| Crystal | $E_g$ (eV) |
|---|---|
| CaGa2S4 | 4.2 |
| PbS | 0.41 |
| CuGaS1.5Se0.5 | 2.29 |
| Fe2SiS4 | 1.54 |
| CuPS3 | 2.2 |
| EuS | 1.65 |